- Dy2Be2GeO7 (P-421m, from a high-temperature Curie–Weiss fit, on a powder): effective paramagnetic moment (measured) 11 μB